Ce2SiS5 has a 2.34 eV band gap.

The band gap of SnS1.25Se0.75 is about 1.71 eV.

The conduction band of Tl2Au4S3 lies approximately 1.63 eV above its valence band.

For Tl4SiS4, the band gap is 2.2 eV.